Table 4. Bandgap of some solids
Material	$E_g$ (eV)
SrGeOSe₂	3.16
Sr₂ScO₃CuS	3.17
SrNbO₂N	1.8
SrPtGe₃	0
Sr	0
SrZnSnSe₄	2.14